Bandgap
- ThTeO: 1.45 eV
- Th3P4: 0.43 eV